| Compound | Forbidden gap (eV) |
|---|---|
| AgCrSe2 | 0.5 |
| CrVO4 | 2.6 |
| TmCrO3 | 3.29 |
| Bi2CrO6 | 2.05 |